{"formula": "Mo (Im-3m): Formation energy of a single Mo vacancy in bcc Mo, 3.0 ± 0.3 eV (positive: energy needed to create one vacancy); experimental value quoted from Maier et al. 1979", "source": "measured", "value [eV]": 3}
{"formula": "GaSe (P63/mmc, 295 K): Level attributed to the first charge state of the Ga vacancy, from a sub-gap optical absorption band, measured upward from the valence band maximum, in electron-irradiated GaSe at 295 K", "source": "measured", "value [eV]": 0.23}
{"formula": "CdTe (F-43m): Thermal ionisation energy, measured upward from the valence band maximum, of a deep level that the authors assign to the Te-on-Cd antisite (+/- 0.005 eV; one value reported for both CdTe and CdZnTe crystals)", "source": "measured", "value [eV]": 0.743}
{"formula": "BN (P-6m2, film, 2 nm, 10 K): Photon energy at 10 K of the band-edge photoluminescence line (bound or self-trapped excitons, so below the band gap) of a 2 nm layered hexagonal B1-xGaxN film with about x = 0.04 of the B replaced by Ga", "source": "measured", "value [eV]": 5.55}
{"formula": "CdSe (F-43m, zincblende, 300 K): gap bowing b of CdxZn1-xSe, x = 0.56 point omitted", "source": "measured", "value [eV]": 0.41}
{"formula": "Si (Fd-3m): Migration enthalpy (hopping barrier) of one Si vacancy, measured below room temperature", "source": "measured", "value [eV]": 0.45}
{"formula": "C4H4N8 (P21/c): Optical band gap (UV-vis absorption edge) of the 4,4'-azo-1,2,4-triazole isomer of C4H4N8 at ambient pressure and room temperature, the starting point of a compression run in which it widens to 3.63 eV at 5.2 GPa", "source": "measured", "value [eV]": 3.46}
{"formula": "BaSnO3 (Pm-3m, film): Activation energy of the K acceptor (K replacing Ba) in p-type BaSnO3: the energy to free a hole from one K dopant, positive meaning a level above the valence band top; an approximate experimental estimate (about 0.5 eV)", "source": "measured", "value [eV]": 0.5}